In the laboratory, C2H5O2N (P21/c, 81 K) shows a unit cell of 7.55 Å³ per atom.
In the laboratory, MgO (Fm-3m) shows a unit cell of a = 4.212 Å, 9.34 Å³ per atom.
In the laboratory, ScOF (P21/c) shows a unit cell of a = 5.167 Å, b = 5.147 Å, c = 5.248 Å.
In the laboratory, TiFeH1.9 (Cmmm) shows a unit cell of b = 7.043 Å.
In the laboratory, CePdCd (P-62m) shows a unit cell of c = 4.064 Å.
In the laboratory, Sc2Co (I4/mcm) shows a unit cell of a = 6.377 Å, c = 5.618 Å, 19.04 Å³ per atom.
According to lab measurements, Li10Pb3 (P-43m) has a unit cell of a = 10.082 Å, 19.71 Å³ per atom.
In the laboratory, Al0.18Ga0.82N (P63mc) shows a unit cell of a = 3.178 Å, c = 5.151 Å.
In the laboratory, Rb2PdC2 (P-3m1, powder, 295 K) shows a unit cell of a = 5.36 Å.
According to lab measurements, K4ZnP2 (R-3m) has a unit cell of a = 5.664 Å, c = 26.101 Å, 34.53 Å³ per atom.
According to lab measurements, C6H15P2O10N3 (P21, 293 K) has a unit cell of 9.29 Å³ per atom.
According to lab measurements, Ba9Hf3Sn2Se19 (C2/c, monoclinic, new structure type, 300 K) has a unit cell of a = 29.521 Å, b = 7.074 Å, c = 19.658 Å.